Measured properties

formula & method & formation enthalpy [kJ/mol] \\
\hline
NbAl1.12Cu0.88 (P63/mmc, 298 K) & experiment & -118 \\